For elemental iodine (I), the bandgap is approximately 1.3 eV.

SnI2(O3F)2 possesses a bandgap of about 4.08 eV.

The bandgap is 2.08 eV in arsenous iodide (AsI3), against 0.9 eV in AuTeI.

The bandgap in vanadium(III) iodide (VI3) amounts to 0.7 eV.

For mercury(II) bromide iodide (HgIBr), E_g = 2.7 eV.